Band gap
- TlInTe₂: 0.86 eV
- TlDyP₂Se₆: 2.03 eV
- Tl₂S₅: 1.5 eV
- Tl₆SeI₄: 1.86 eV